UFe2Ge2 has no band gap: it is a metal.

E_g(FeOCl) = 1.9 eV.

Another example is FeZnMo3O8, with a band gap of about 1.2 eV.

Another example is Bi6Fe2Ti3O18, with a band gap of 2.5 eV.

LuFe2O4 has a 0.5 eV band gap.

FeNb2O6 exhibits a band gap of approximately 2.08 eV.

UFe4P12's band gap is about 0.05 eV.

What is the band gap of Fe2TiO4? It is 2.12 eV.

FeNiSb6 is known to have a band gap of around 0.16 eV.

Fe2As is metallic, so its band gap is 0 eV.